The band gap of Ce3Sn is 0 eV, as it is metallic. Consider CsSnCl1.5Br1.5, which has a band gap of 2.26 eV. UPt2Sn is a metal (Eg = 0 eV). Samarium sesquioxide (Sm2O3) possesses a band gap of 5.0 eV. SmCo9Si4 is a metal, with no band gap. B4Rh4Sm has a band gap of 0 eV. It is a metal.